Researchers measured H2PbC2O4 (P212121, 297 K) and found that its unit cell is a = 6.523 Å, b = 7.415 Å, c = 8.765 Å, 11.78 Å³ per atom. When BaSi2O5 (Pnma) is measured, the unit cell is a = 13.53 Å, b = 7.69 Å, c = 4.63 Å, 15.05 Å³ per atom.